Another example is La2TeO6, with a band gap of 4.3 eV.

For LaCo2P2, the band gap is zero.

LaErS3 (E_g = 1.6 eV) is a semiconductor.

Take the band gap of La3WO6Cl3 to be around 3.84 eV.